Experiments find that BH4O2F3 (P21/c) has a unit cell of 8.92 Å³ per atom. Experiments find that Lu5Ir2 (C2/c) has a unit cell of 23.72 Å³ per atom. Experiments find that BiSCl0.3I0.7 (Pnma) has a unit cell of a = 8.417 Å, b = 4.127 Å, c = 10.094 Å. Experiments find that BaFe2As1.77P0.23 (I4/mmm, 300 K) has a unit cell of a = 3.953 Å, c = 12.958 Å. Experiments find that AsS7IF6 (P-1) has a unit cell of 21.46 Å³ per atom. Experiment gives Rb2UPd3S6 (Fmmm, 100 K) a unit cell of a = 9.746 Å, b = 14.331 Å, c = 16.857 Å, 24.53 Å³ per atom. Experiments find that RbLiSO4 (P21/c) has a unit cell of 15.06 Å³ per atom. Experiments find that Ti2.908Al1.044Ni0.048 (P63/mmc) has a unit cell of a = 5.789 Å, c = 4.656 Å.